Tl4GeSe4 is a semiconductor with a bandgap of approximately 1.6 eV. CsGeI3 exhibits a bandgap of around 1.6 eV. Take the bandgap of Cu6GeWSe8 to be 1.59 eV. For Mn5Ge3, the bandgap is zero. Ba3Ir4Ge16 has a bandgap of 0 eV. It is a metal. GeTa3 has a bandgap of 0 eV. It is a metal. AlGe2 has a bandgap of 0 eV. It is a metal. How wide is the bandgap in Cu2GeS0.6Se2.4? It's approximately 1.07 eV. Cu2GeSe3 is a semiconductor with a bandgap of around 0.78 eV. Sr1.3Pb0.7GeSe4 is known to have a bandgap of 1.65 eV.